For CeRh₃, the band gap is zero.

Ce₄Si₃S₁₂ has a band gap of approximately 2.38 eV.

The band gap of CeRhGe₃ is 0 eV, as it is metallic.

CePt₂In₇ has no band gap: it is a metal.

CeAl₃Ni₂ is a metal, with no band gap.

CeRu₂Si₂ has a band gap of 0 eV. It is a metal.

CeNi₂ has no band gap: it is a metal.

CeIn₃ has a band gap of 0 eV. It is a metal.

For CePtAl₃, the band gap is zero.

It takes about 2.7 eV to lift an electron across the band gap of CeTi₂O₆.